Reported measurements

## Fe (Im-3m, 1428 K): Elastic constant C44 of iron after the change from bcc to fcc (gamma), at 1428 K and ambient pressure; the value for the fcc phase itself, not a difference
Measured results
value: 0.77 Mbar

## LaAgSb2 (P4/nmm, powder): Zero-pressure bulk modulus B0 = -V dP/dV from a third-order Birch-Murnaghan fit of cell volume against hydrostatic pressure at room temperature (B0' fitted as 4.8)
Measured results
value: 0.74 Mbar

## Fe (Im-3m, 1428 K): Elastic constant C12 of iron after the change from bcc to fcc (gamma), at 1428 K and ambient pressure; the value for the fcc phase itself, not a difference
Measured results
value: 1.22 Mbar

## SiC (F-43m, 3-layer polytype): Pressure at which 3C-SiC transforms from zincblende to rocksalt on increasing pressure (forward transition, which lies above the equilibrium pressure)
Measured results
value: 1 Mbar

## CaO (Fm-3m, 295 K): Zero-pressure bulk modulus of CsCl-type (B2, Pm-3m) CaO at room temperature, 1.3 ± 0.2 Mbar with K' = 3.5, extrapolated from compression data up to 1.35 Mbar; rocksalt CaO has 1.11 Mbar (K' = 4.2) in the same study
Measured results
value: 1.3 Mbar